Band gap
- CsPbBr2.4Cl0.6: 2.41 eV
- Hg3S2Cl2: 2.56 eV
- CaCl2: 10.5 eV
- SrCl2: 7.5 eV
- CsPb2Cl1.77Br3.23: 3.91 eV
- Pb2TiOF(SeO3)2Cl: 3.34 eV
- Cs4CuSb2Cl12: 1.0 eV
- CeClO: 3.05 eV
- CsHgNCl2O3: 3.1 eV
- SnCl2: 3.9 eV